Values from experiment

| compound | value [muB], experimental |
|---|---|
| Co23B6 (Fm-3m, powder, 6 K): Ordered moment at 6 K on the 4a metal site (12 metal neighbours; about 51% Mn and 49% Co, averaged over both) in Co23B6 with about 3 of the 23 Co atoms replaced by Mn; negative means antiparallel to the net magnetization | -0.48 |
| Ru (P63/mmc): Low-temperature ordered magnetic moment of Fe in antiferromagnetic, disordered hcp Ru with 71 at.% of the Ru replaced by Fe (1.04 ± 0.10 muB, probably along the c axis) | 1.04 |